Table 6. Band gap of some solids
Material	E_g (eV)
Sr2ZnGe2O7	4.31
Cu2ZnGeS4 (orthorhombic)	2.1
Zn0.07Cd0.93S	2.5
Ca(ZnSb)2	0.26